Cd4P2Cl3's bandgap is around 2.21 eV. CsPbBr1.2Cl1.8 and CsNiCl3 have bandgaps of 2.65 and 3.51 eV, respectively. The bandgap in CsPbBr0.9Cl2.1 amounts to around 2.72 eV. The valence and conduction bands of CdCl2 are separated by around 6.4 eV. The accepted value for the bandgap of BaBiClO2 is approximately 3.71 eV.